Table 1. Band gap of some solids
Material	E_g (eV)
Ba2ThS6	2.46
Ba2As1.25Sb0.75S5	1.82
Ba2B5O9Cl	6.56
BaCu2Ge0.3Sn0.7Se4	1.57
Ba3SiO	0.62
BaGe7P12	1.6
Ba3Ta2Se9	1.6
BaCsFe4As4	0
Ba3SnSb2Se8	0.97
Be	0